Laboratory data

[experimental] Co3Sn1.6In0.4S2 (R-3m): unit cell = a = 5.35 Å, c = 13.28 Å
[experimental] Eu4Cl6O (P63mc): unit cell = a = 9.44 Å
[experimental] Th3Si5 (P6/mmm, polycrystal): unit cell = a = 3.98 Å, c = 4.23 Å
[experimental] RbCu3P3O8F6 (C2/c, 120 K): unit cell = 13.1 Å³ per atom
[experimental] Ba2OI2 (Ibam, 173 K): unit cell = a = 7.47 Å
[experimental] PH3O4 (P212121, 295 K): unit cell = a = 4.62 Å, b = 8.48 Å, c = 14.39 Å, 8.8 Å³ per atom
[experimental] DyFe3(BO3)4 (R32, 293 K): unit cell = a = 9.54 Å, c = 7.56 Å
[experimental] Dy3Se4O12F (P63mc): unit cell = a = 10.36 Å, c = 6.86 Å, 16.0 Å³ per atom
[experimental] SmPo (Fm-3m): unit cell = a = 6.72 Å
[experimental] BaGd2CuO5 (Pnma): unit cell = a = 12.32 Å, b = 5.72 Å, c = 7.23 Å, 14.2 Å³ per atom
[experimental] Nb0.85Ti0.15 (Im-3m): unit cell = a = 3.31 Å
[experimental] CdGa2S4 (I-4): unit cell = a = 5.58 Å, c = 10.07 Å, 22.4 Å³ per atom
[experimental] GeH4C5SNClO (P21/c, 100 K): unit cell = 13.6 Å³ per atom
[experimental] TiBr3 (P-1): unit cell = 27.9 Å³ per atom
[experimental] CsErS2 (P63/mmc): unit cell = c = 16 Å
[experimental] Rb1.54Cu0.77Ti7.23O16 (I4/m, 301 K): unit cell = a = 10.19 Å, c = 2.97 Å
[experimental] NiSi (Pnma, powder): unit cell = a = 5.19 Å, b = 3.33 Å, c = 5.62 Å
[experimental] Ni3Pb2S2 (R-3m, powder): unit cell = c = 13.58 Å
[experimental] Zr2Co0.365Ni0.635 (I4/mcm, 303 K): unit cell = a = 6.45 Å, c = 5.34 Å
[experimental] Hf2InC (P63/mmc, powder): unit cell = a = 3.31 Å
[experimental] LiVS2 (P-3m1): unit cell = a = 3.38 Å, c = 6.14 Å, 15.2 Å³ per atom
[experimental] TiO2 (P42/mnm, rutile): unit cell = a = 4.59 Å
[experimental] EuH12Cl3O6 (P2/c, 293 K): unit cell = 11.3 Å³ per atom
[experimental] YNiO3 (P21/c, powder, 295 K): unit cell = a = 5.18 Å, b = 5.52 Å
[experimental] SmS (Fm-3m, rock salt (black phase), 300 K): unit cell = a = 5.96 Å
[experimental] CaBPO5 (P3221, powder): unit cell = a = 6.68 Å, c = 6.62 Å
[experimental] Cs4ZrO4 (P21/c): unit cell = 26.1 Å³ per atom
[experimental] Ba2ScReO6 (Fm-3m, powder, 18 K): unit cell = a = 8.15 Å
[experimental] CeRhBi (Pnma, orthorhombic TiNiSi-type): unit cell = a = 7.43 Å, b = 4.73 Å, c = 7.99 Å
[experimental] CaAgAs (P-62m, powder, hexagonal P-62m): unit cell = a = 7.2 Å, c = 4.27 Å
[experimental] Fe2C7S2O7 (Pnma): unit cell = a = 14.13 Å, b = 12.9 Å, c = 6.76 Å, 17.1 Å³ per atom
[experimental] LaFe0.375Mn0.625O3 (R-3c, rhombohedral perovskite, hexagonal setting, 300 K): unit cell = a = 5.52 Å, c = 13.36 Å